The accepted value for the band gap of Sr2Ti0.6Mn0.4O4 is about 1.8 eV. Consider KTa0.5Nb0.5O3, which has a band gap of approximately 3.6 eV. Sr3Ti2O5F4 has a wider band gap (3.51 eV) than Y2Ta2O5N2 (2.2 eV). BaNbO2N is a semiconductor. Its band gap is approximately 1.7 eV. What is the band gap of Ca2GdSbO6? It is 4.7 eV. How wide is the band gap in CaBi2Nb2O9? It's 3.46 eV. For Bi12TiO20, the band gap is 3.1 eV. Another example is YTaO4, with a band gap of 5.1 eV. Bi(BO2)3 is characterized by a band gap of 4.55 eV.